Values from experiment

- SnS2 (P-3m1, 298.15 K): standard entropy (experimental) 88 J/(mol K)
- GeBi2Te4 (R-3m, polycrystal, 298 K): standard entropy (experimental) 354 J/(mol K)
- Bi (R-3m, 298.15 K): standard entropy (experimental) 57 J/(mol K)
- CoCO3 (R-3c, powder, 298.15 K): standard entropy (experimental) 89 J/(mol K)
- CaAlSiO4F (C2/c, 298.15 K): standard entropy (experimental) 115 J/(mol K)
- TiO2 (Pbca, 298.15 K): standard entropy (experimental) 53 J/(mol K)
- CrCl2 (Pnnm, 298.15 K): standard entropy (experimental) 115 J/(mol K)
- Ge0.5P0.5 (C2/m, 298.15 K): standard entropy (experimental) 26 J/(mol K)